Take the forbidden gap of sodium tantalate to be 4.0 eV.

The accepted value for the forbidden gap of antimony(III,V) oxide is 3.26 eV.

The forbidden gap is 2.7 eV in Sr2CaMoO6, against 2.18 eV in Bi4O5I2.

The conduction band of Ge0.969Ga0.026Mo0.005O2 lies 4.6 eV above its valence band.

With a forbidden gap of 2.7 eV, GaFeO3 is a semiconductor.

The forbidden gap is 3.71 eV in H4Pb3C4Br4O4, against 2.2 eV in zinc rhodate.

The conduction band of lithium metatantalate (LiTaO3) lies approximately 4.7 eV above its valence band.

The valence and conduction bands of NiMoO4 (C2/m) are separated by 2.2 eV.